Take the bandgap of Cs2MgGe3Se8 to be 2.04 eV. MnAlGe is metallic, so its bandgap is 0 eV.